It takes about 0.11 eV to lift an electron across the forbidden gap of Pb0.85Sn0.15Te. The valence and conduction bands of ZnSnSb2 are separated by 0.4 eV.